Reported measurements

composition, source, unit cell
"NaC (Immm, powder)", lab-measured, a = 4.19 Å
"ZrCo2Sn (Fm-3m, polycrystal)", lab-measured, a = 6.25 Å